Nb₃O₇F
Band gap: 3.39 eV

KCdCO₃F
Band gap: 5.11 eV

CsF
Band gap: 9.9 eV

LiBaF₃
Band gap: 9.8 eV

ZnF₂
Band gap: 7.0 eV

LaS0.254Se0.746F
Band gap: 2.28 eV